[measured] Fe3C (Pnma, (Pnma setting): Change in the lattice constant b (Pnma setting, b about 6.75 Å) of cementite per wt% of Mn substituted for Fe, up to 4.85 wt% Mn; zero means no change was found: value = 0 Å per wt% Mn